The gap is 0 eV for yttrium monoselenide (YSe), 1.71 eV for Y6Ge2.5S14, 0 eV for Tl3Y and 1.08 eV for Ba2YGaTe5.